Band gap
- Pb2V3Se5O18: 3.14 eV
- Pb2V2Se2O11: 2.39 eV
- Pb0.83Sn0.17Se: 0.11 eV
- Pb7Sb8S19: 1.4 eV
- Pb: 0 eV
- PbSe: 0.27 eV
- YPd2Pb: 0 eV
- Pb2.8SBr1.8I1.9: 2.29 eV
- Pb4SeBr6: 1.6 eV
- TlPbI3: 2.3 eV